Energy gap
- LiYF4: 10.3 eV
- Li3Sb (hexagonal): 1.0 eV
- LiLuF4: 11.0 eV
- Li2Co(WO4)2: 2.96 eV
- LiZnP: 2.04 eV
- Li2PtO3: 2.3 eV